RbBiS2 is a semiconductor whose band gap is about 1.36 eV. Li3Bi exhibits a band gap of 0.7 eV. La4Bi3 is a metallic conductor, and has no band gap. BiPt has no band gap: it is a metal.